Table 2. Band gap of some solids
Material	E_g (eV)
CuNbN2	1.3
Nb3In	0